Eu₂MnGe₂S₆O is a semiconductor whose energy gap is 2.34 eV.

The valence and conduction bands of K₂EuSiSe₅ are separated by 2.0 eV.

For EuZrS₃, Eg = 1.09 eV.

EuGa₂Te₄'s energy gap is about 1.1 eV.

The energy gap in dieuropium trioxide amounts to approximately 4.3 eV.

For europium(II) hydride (EuH₂), the energy gap is 1.85 eV.

Europium (Eu) is metallic, so its energy gap is 0 eV.

EuNi₂P₄ has no energy gap: it is a metal.

Consider Ga0.999Eu0.001N, which has an energy gap of approximately 3.39 eV.

It takes around 1.8 eV to lift an electron across the energy gap of CdEr₂S₄.